What is the band gap of C₁₈H₁₄N₂O₂S₂? It is around 2.46 eV. The band gap of Nb₄N₃ is 0 eV, as it is metallic. The band gap of ThNiAsN is 0 eV, as it is metallic. How wide is the band gap in C₁₈H₄₂Bi₂I₉N₃? It's 2.02 eV. The band gap of AgMo₆Se₈ is 0 eV, as it is metallic. Zn₂Mo₃O₈ ($E_g$ = 1.9 eV) is a semiconductor. SiMo₃ has no band gap: it is a metal. Lanthanum molybdenum sulfide (LaMo₆S₈) is a metal, with no band gap. Na₂Te₃Mo₃O₁₆ is known to have a band gap of 2.95 eV. Another example is Li₂CuMo₂O₈, with a band gap of about 1.54 eV.